The band gap is 0 eV for B4Ru4Sc, 0 eV for B4Ir4Tm, 10.1 eV for dilithium tetraborate (Li2B4O7), 9.0 eV for boric oxide (B2O3), 0 eV for vanadium diboride, 3.73 eV for AlSnBO4, 0 eV for hafnium diboride (HfB2), 0 eV for Cr5B3, 0 eV for molybdenum diboride (MoB2) and 2.0 eV for silicon triboride (SiB3).